Laboratory data

When RbCl (Fm-3m, as the absorption less the Stokes shift) is measured, the Eu2+ emission energy is 3 eV.